Experimental results

[measured] H12WC2S4N2 (Pnma, 170 K): unit cell = a = 9.559 Å, b = 7.001 Å, c = 15.734 Å, 12.53 Å³ per atom